Table 3. Bandgap of some solids
Material	Eg (eV)
K7NbAs4	1.8
K2EuSiSe5	2.0